Table 9. Gap of some solids
Material	E_g (eV)
Pb3.0SBr2.6I1.5	2.33
cesium hexabromoplatinate(IV) (Cs2PtBr6)	1.88